Reported measurements

In the laboratory, CuFeO2 (R-3m, 3-layer polytype, powder) shows a unit cell of a = 3.04 Å, c = 17.17 Å.
In the laboratory, Gd2Mn3Cu9P7 (P-6, 173 K) shows a unit cell of a = 9.598 Å, c = 3.798 Å, 14.43 Å³ per atom.
In the laboratory, TbZnPO (R-3m) shows a unit cell of a = 3.904 Å.
In the laboratory, KTa0.86Nb0.14O3 (Pm-3m) shows a unit cell of a = 3.988 Å.
In the laboratory, KBaGd(WO4)3 (C2/c, monoclinic, disordered K/Ba site, C2/c setting, 293 K) shows a unit cell of a = 17.544 Å, b = 12.174 Å, c = 5.32 Å.
In the laboratory, Li8Pr7Ge10 (Cmmm, 200 K) shows a unit cell of a = 6.888 Å, b = 33.486 Å, c = 4.438 Å, 20.47 Å³ per atom.
According to lab measurements, Y5Mo2O12 (C2/m) has a unit cell of 13.10 Å³ per atom.
According to lab measurements, Al2Ge2O7 (C2/c) has a unit cell of 11.39 Å³ per atom.
According to lab measurements, Cs2PrO3 (Cmc21) has a unit cell of a = 11.47 Å, b = 7.722 Å, c = 6.427 Å, 23.72 Å³ per atom.
In the laboratory, KGdMo2O8 (Pbcn, 293 K) shows a unit cell of a = 5.115 Å, b = 18.086 Å, c = 8.046 Å, 15.51 Å³ per atom.
According to lab measurements, Mg2Ga3Ni (Cmcm) has a unit cell of a = 5.415 Å, b = 8.651 Å, c = 8.562 Å.
According to lab measurements, Be4N6O19 (P3) has a unit cell of a = 13.638 Å, c = 6.475 Å, 11.99 Å³ per atom.
According to lab measurements, NaZn0.5Sn1.5O4 (Pnma, 298 K) has a unit cell of a = 9.437 Å, b = 3.114 Å, c = 11.136 Å.
In the laboratory, C4H2O2N3Cl (Pna21, 293 K) shows a unit cell of a = 7.812 Å, b = 13.649 Å, c = 5.711 Å, 12.69 Å³ per atom.
According to lab measurements, FeC6O8N8H12 (P-1, 123 K) has a unit cell of 10.66 Å³ per atom.
According to lab measurements, H12WC2S4N2 (Pnma, 170 K) has a unit cell of a = 9.559 Å, b = 7.001 Å, c = 15.734 Å, 12.53 Å³ per atom.
In the laboratory, C6H14O5 (C2, 296 K) shows a unit cell of 7.92 Å³ per atom.
According to lab measurements, Sc5Si6Pd4 (Immm, 293 K) has a unit cell of a = 3.977 Å, b = 9.46 Å, c = 13.159 Å, 16.50 Å³ per atom.
According to lab measurements, TaAl3 (I4/mmm, 293 K) has a unit cell of a = 3.841 Å, c = 8.54 Å, 15.75 Å³ per atom.
In the laboratory, Hg3(SI)2 (Imma) shows a unit cell of a = 9.799 Å, b = 18.703 Å, c = 9.462 Å.
According to lab measurements, FeSb2S4 (Pnma) has a unit cell of a = 11.423 Å, b = 3.765 Å, c = 14.174 Å, 21.77 Å³ per atom.
According to lab measurements, RhSe2 (Pa-3) has a unit cell of a = 5.982 Å, 17.84 Å³ per atom.
In the laboratory, C8O4Se2 (Pnnm) shows a unit cell of a = 4.155 Å, b = 8.943 Å, c = 11.601 Å.
According to lab measurements, Sc3BPb (Pm-3m) has a unit cell of a = 4.622 Å, 19.75 Å³ per atom.